CuCd2InSe4 ($E_g$ = 1.05 eV) is a semiconductor.

The accepted value for the energy gap of CsCuCe2S6 is around 2.0 eV.

La5Cu6O4S7 is a semiconductor. Its energy gap is 2.0 eV.

La5Cu6.33O4S7 has a 2.0 eV energy gap.

What is the energy gap of Al2Cu? It has none, as it is a metal.

What is the energy gap of copper gallium ditelluride (CuGaTe2)? It is 1.23 eV.